With a band gap of 6.6 eV, YGG is an insulator.

The conduction band of MgY₆Si₂S₁₄ lies 2.26 eV above its valence band.

Ir₂Y has no band gap: it is a metal.

Take the band gap of yttrium platinum antimonide (YPtSb) to be 0.16 eV.

YIn₃ has a band gap of 0 eV. It is a metal.

Bi₂YO₄Cl is a semiconductor. Its band gap is 2.5 eV.